CsSnCl0.3Br2.7
Band gap: 1.87 eV

CsBaAsS₄
Band gap: 2.91 eV

CsTi0.5W1.5O6
Band gap: 3.5 eV

Cs3Sb0.48Bi1.52Cl9
Band gap: 2.88 eV

CsTaGeS₅
Band gap: 1.99 eV

Cu(NCS)₂
Band gap: 1.3 eV

SrCuO₂
Band gap: 1.42 eV

CuY₃GeS₇
Band gap: 2.12 eV

CuCo₂O₄
Band gap: 1.38 eV

Cu₂BaGeSe₄
Band gap: 1.88 eV